K2Cd2Te3 is characterized by a band gap of approximately 1.93 eV.

KC3 is a metal (Eg = 0 eV).

KSmGeSe4 possesses a band gap of 2.2 eV.

The valence and conduction bands of KSnSb are separated by 0.54 eV.

The conduction band of KEuPSe4 lies 1.88 eV above its valence band.

Eg(K0.8Ti1.73Li0.27O4) = 3.79 eV.

The band gap of potassium metal (K) is 0 eV, as it is metallic.

Another example is K4Hf3Se14, with a band gap of about 2.02 eV.

The accepted value for the band gap of K3Sb (α) is 1.1 eV.

For K2Cd3Te4, Eg = 2.26 eV.